Tl0.8In0.8Sn0.2Se2
Band gap: 1.79 eV

Tl₂SnSe₃
Band gap: 1.3 eV

Pd₂YSn
Band gap: 0 eV

BaGa₂SnSe₆
Band gap: 1.95 eV

Sr0.98Ba0.02SnO3
Band gap: 3.97 eV

Ni₃Sn₄
Band gap: 0 eV